Table 5. Band gap of some solids
Material	$E_g$ (eV)
Mo0.5Tc0.5	0
Li₂TiTeO₆	3.67
AuIn₅Te₈	0.77
KMnCuTe₂	0.95